PbIn6Te10 is a semiconductor. Its forbidden gap is 1.08 eV.

With a forbidden gap of 3.23 eV, Rb2InP2S7 is a wide-gap material.

Ba2InO3F is a wide-gap material whose forbidden gap is approximately 4.28 eV.

What is the forbidden gap of Cs2In2Cl6? It is approximately 3.0 eV.

Nb2InC is metallic, so its forbidden gap is 0 eV.

InRh2U2 is a metallic conductor, and has no forbidden gap.